InI₃ (P21/c)
Band gap: 2.71 eV

Ga0.2In0.8Sb
Band gap: 0.23 eV

In₃GaAs₄
Band gap: 0.57 eV

In₂Au
Band gap: 0 eV

Ge₁₀Ir₄Lu₅
Band gap: 0 eV

Ge₅Ir₃Y₂
Band gap: 0 eV